Laboratory data

formula, source, value [K]
"AlNi (Pm-3m, polycrystal): Néel temperature of the antiferromagnetic component of B2 NiAl with 20% of the Al replaced by Mn (a ferromagnetic component coexists)", measured, 80
"CrTe (P63/mmc): Curie temperature of bulk CrTe, below which the Cr spins order ferromagnetically (parallel)", measured, 343
"Cr2CoO4 (Fd-3m, nanostructure): Ferrimagnetic Curie temperature of CoCr2O4 nanoparticles with 5% of the Co replaced by Cu, up from 97.7 K in the undoped sample of the same series", measured, 100.4
"NiPS3 (C2/m, nanostructure, 5 layers): Néel temperature (in-plane zigzag antiferromagnetic order) of a 5-layer NiPS3 sheet; slightly lower than the 157 K of a thick flake in the same study", measured, 154
"VO2 (P42/mnm, powder): Temperature of the structural transition between rutile VO2, stable above it, and the V-V dimerised monoclinic phase, mean of heating (358.8 K) and cooling (327.8 K), with 2% of the V replaced by Zr (mean 336.07 K undoped)", measured, 343.3
"YFe3 (R-3m, polycrystal): Curie temperature (ferromagnetic order) of unsubstituted YFe3, the x = 0 end of Y1-xGdxFe3; it rises about linearly as Gd replaces Y", measured, 533
"NaCN (Pmmn, powder): Ferroelastic ordering temperature of the CN axes (cubic to Immm, above the Pmmn ground state) with 2% of the Na in NaCN replaced by K (288 K in pure NaCN)", measured, 261
CoB (Pnma): Ferromagnetic Curie temperature of CoB with 50% of the Co replaced by Mn, measured, 414
"MoP (P-6m2): Superconducting transition temperature (onset of the resistance drop) at about 30 GPa, the lowest pressure at which it appears in run 2; none is seen down to 1.7 K at lower pressures. Solid cBN/epoxy insulation, so not strictly hydrostatic", measured, 2.5
"LuFe2 (Fd-3m): Magnetic ordering (Curie) temperature of cubic C15 LuFe2 at ambient pressure, below which the Fe moments are aligned parallel (ferromagnetic Fe sublattice)", measured, 562
"VO2 (P42/mnm, powder): Metal-insulator transition temperature (rutile to the distorted insulating phase) of VO2 with 8% of V replaced by Ru; about 340 K without Ru", measured, 255
"Mo3S4 (R-3): Superconducting transition temperature of Mo6S6I2, in which iodine replaces one S atom in four (all those on the threefold axis); raised from below 2 K in unsubstituted Mo6S8", measured, 14
"Ca(FeAs)2 (I4/mmm): Antiferromagnetic (spin-density-wave) ordering temperature, on warming, of CaFe2-xNixAs2 with x = 0.006 (0.3% of Fe replaced by Ni); 172 K when undoped", measured, 168
"VPbO3 (P4mm, powder): In-plane V-V exchange J/kB of PbVO3 (positive is antiferromagnetic), from fitting the measured susceptibility with the nearest-neighbour-only spin-1/2 Heisenberg square lattice (g fixed at 2)", measured, 190
"Re (P63/mmc): Approximate temperature of the main annealing peak of neutron-irradiation defects in Re (0.19 of the melting point), assigned to recovery stage III; it reflects defect mobility, not a formation energy", measured, 650
"Ba2Y(CuO2)4 (Cmmm, polycrystal): Superconducting transition temperature (onset of the resistance drop) of YBa2Cu4-xLixO8 with x = 0.03 Li in place of Cu, down from 83 K without Li", measured, 78
"Ta5Si3 (I4/mcm): Temperature at which Ta5Si3 transforms, on heating, from the low-temperature Cr5B3-type phase (I4/mcm) to the high-temperature W5Si3-type phase (also I4/mcm), where their Gibbs energies are equal", measured, 2433.5
Cr (Im-3m): Temperature of the transition from commensurate (above) to transversely polarized incommensurate (below) spin-density-wave antiferromagnetic order in bcc Cr with 0.7 at.% of the Cr replaced by Mn, measured, 182
"CuInSe2 (I-42d, powder): Cu/In order-disorder temperature (chalcopyrite order below, cation-disordered sphalerite above) of CuInSe2 in equilibrium with Cu2Se and Cu, from the crossing of the two phases' measured Gibbs energy lines", measured, 1025
Pt (Fm-3m): Spin-glass freezing temperature (low-field susceptibility maximum) of disordered fcc Pt with 12 at.% Mn, measured, 20.5
"CdTe (F-43m): Temperature below which the linear thermal expansion coefficient turns negative on cooling, in CdTe with 70% or 80% of the Cd replaced by Hg (Hg0.7Cd0.3Te and Hg0.8Cd0.2Te; one value reported for both)", measured, 64
"Sr2CoTeO6 (P21/c, powder): Temperature of the continuous octahedral-tilt transition from P21/n (below) to I2/m (above) with 75% of the Co replaced by Fe; undoped Sr2CoTeO6 is still P21/n at room temperature, so Fe lowers it", measured, 138
"CrCuSe2 (R3m): Néel temperature (sharp antiferromagnetic cusp in magnetization) with all Se replaced by S, CuCrS2; every Se-containing CuCr(S,Se)2 sample shows only a broad maximum and spin-glass-like freezing", measured, 38
"NiBr2 (R-3m, film, 1 layer): Magnetic ordering temperature of a single NiBr2 layer on Au(111); the order has in-plane anisotropy and no remanence and is interpreted as noncollinear (bulk NiBr2 orders antiferromagnetically at 52 K)", measured, 27